CuC6O8N6H8 (P21/c, 293 K) by measurement -> unit cell 9.29 Å³ per atom
RbVOF3 (Pbam, 173 K) by measurement -> unit cell a = 6.76 Å, b = 14.8 Å, c = 3.884 Å